| Crystal | E_g (eV) |
|---|---|
| Li₂In₂SiS₆ | 3.61 |
| LaOCuS | 3.1 |
| CsCuZrS₃ | 1.42 |
| Cs₂Sn₂S₆ | 2.44 |
| iron monosulfide | 0.1 |
| Sr₂InO₃CuS | 2.29 |
| chromium antimony trisulfide (CrSbS₃) | 0.9 |
| KSrPS₄ | 3.92 |
| trieuropium tetrasulfide | 1.7 |
| calcium indium sulfide | 1.98 |